Na8Pb2(Ge2S6)2 is characterized by a band gap of approximately 2.43 eV.

What is the band gap of sodium β-alumina (NaAl11O17)? It is 6.0 eV.

Sodium antimony disulfide is a semiconductor. Its band gap is 1.73 eV.

Consider Cs2NaLu0.995Ce0.005Br6, which has a band gap of 6.46 eV.

Na2Ba6Si46 is metallic, so its band gap is 0 eV.

Consider Cu3NaSn2O6, which has a band gap of approximately 2.2 eV.

With a band gap of 2.62 eV, Na6Cd7S10 is a semiconductor.

The band gap of sodium metatantalate (NaTaO3) (4.0 eV) is narrower than that of sodium fluoride (11.5 eV).

It takes 2.3 eV to lift an electron across the band gap of NaInS2.